Sr2CdTeO6 has a 3.8 eV gap.

What is the gap of cadmium phosphorus triselenide (Cd2P2Se6)? It is 2.28 eV.